ZrTe3 has no band gap: it is a metal.

The valence and conduction bands of Cd0.2945Hg0.7055Te are separated by about 0.22 eV.

MoTe2 is characterized by a band gap of 1.0 eV.

SmTe is a semiconductor with a band gap of about 0.63 eV.

E_g(Ba2CdTeO6) = 3.3 eV.

How wide is the band gap in K6CdTe4? It's about 2.51 eV.

CsZnGdTe3's band gap is about 2.12 eV.

For AuIn5Te8, E_g = 0.77 eV.

Cd0.95Be0.05Te has a band gap of 1.64 eV.

TaTe4 has a band gap of 0 eV. It is a metal.